Some typical values of the bandgap are 0 eV for UAs2, 1.0 eV for Ca2CdAs2, 0 eV for Nb3As, 1.42 eV for GaAs, 0 eV for ZrRuAs, 0 eV for Rb2Cr3As3, 0 eV for PrOs4As12, 0.58 eV for RbZn4As3, 2.01 eV for Ca5As2(NH)2 and 0 eV for SrFe4As12.